## TiCr2 (Fd-3m, polycrystal): Approximate solubility limit of V in cubic C15 TiCr2 at 1100 C, in equilibrium with the bcc Ti-Cr-V solid solution; the dissolved V mainly replaces Cr, not Ti
Measured results
value: 8.6 wt.% V